Ba2As1.25Sb0.75S5 is a semiconductor. Its band gap is 1.82 eV. With a band gap of 0.1 eV, InAs0.4Sb0.6 is a narrow-gap material. MnCuSb has no band gap: it is a metal. OsSbS is known to have a band gap of approximately 1.2 eV.